Pd (Fm-3m): Gold content at which the thermal expansion coefficient of annealed Pd-Au alloys passes through a minimum as Au replaces Pd (the abstract does not say whether the percentage is by weight or by atoms) | measured | value 48 % Au